Band-gap energy
- Tl₂SnHgSe₄: 1.26 eV
- zinc metastannate: 3.5 eV
- HgEuSnS₄: 2.14 eV
- Cs₂Ag₂SnS₄: 2.72 eV
- strontium orthostannate: 4.6 eV
- Pd₂SnTm: 0 eV
- SnS1.7Se0.3: 1.87 eV
- tin monoxide: 0.7 eV
- Nb₅GaSn₂: 0 eV
- Ba₂SnSe₃F₂: 2.49 eV